Gd2SnSe5 exhibits a band gap of 1.7 eV. SrZnSnS4 possesses a band gap of around 2.83 eV. CdSnSBr2 has a 2.72 eV band gap. Eg(Cu2Sn0.5Si0.5S3) = 1.4 eV. Another example is PbSnS2, with a band gap of 1.05 eV. The accepted value for the band gap of Cs2SnI5.28Cl0.72 is around 1.38 eV.